Take the band gap of lead iodide (PbI₂) to be around 2.32 eV. Take the band gap of PbBi0.4Sb1.6Te4 to be around 0.16 eV. How wide is the band gap in strontium metaplumbate? It's around 1.76 eV. Zr₃Pb is metallic, so its band gap is 0 eV.